Table 4. Forbidden gap of some solids
Material	Eg (eV)
CuInSe₂	1.02
RbCuZrSe₃	0.95